Q: What unit cell has been measured for Mn3Ir0.6Co0.4Si (P213, 295 K)?
A: a = 6.411 Å.

Task: give the experimental result for EuZrS3 (Pnma, 296 K).
Answer: unit cell a = 8.465 Å, b = 3.808 Å, c = 13.823 Å, 22.28 Å³ per atom

Q: What unit cell has been measured for ZrH12C6S3Cl4 (P21/c, 150 K)?
A: 12.94 Å³ per atom.

Task: give the experimental result for U2CuP2H24O24 (P4/nnc).
Answer: unit cell a = 7.027 Å, c = 20.807 Å, 9.69 Å³ per atom

Q: What unit cell has been measured for La2NiO4 (Cmce)?
A: a = 5.442 Å, b = 12.49 Å, c = 5.536 Å, 13.44 Å³ per atom.

Q: What unit cell has been measured for (NH4)3CrO8 (I-42m, powder)?
A: c = 8.074 Å.

Task: give the experimental result for Cs2TiP2O8 (P212121).
Answer: unit cell a = 7.275 Å, b = 9.452 Å, c = 13.569 Å, 17.94 Å³ per atom

Task: give the experimental result for Pb2Bi2Te2S3 (P-3m1, powder).
Answer: unit cell a = 4.23 Å, c = 16.71 Å

Q: What unit cell has been measured for TlPS3 (Immm)?
A: a = 6.892 Å, b = 7.932 Å, c = 9.019 Å, 24.65 Å³ per atom.

Q: What unit cell has been measured for C3H9P2O8N2S (P-1, 150 K)?
A: 9.92 Å³ per atom.

Q: What unit cell has been measured for KPaO3 (Pm-3m)?
A: a = 4.341 Å.

Task: give the experimental result for YFeB4 (Pbam, 100 K).
Answer: unit cell b = 11.416 Å